It takes 7.15 eV to lift an electron across the band gap of Lu₂Si₂O₇. C₄H₈N₂O₃'s band gap is 4.95 eV. MnO's band gap is around 3.6 eV. FeVO₄ is a semiconductor whose band gap is approximately 2.1 eV. Sr₃Fe₂Cl₂O₅ is a semiconductor. Its band gap is around 2.2 eV. For La₂Mo₃O₁₂, $E_g$ = 3.6 eV.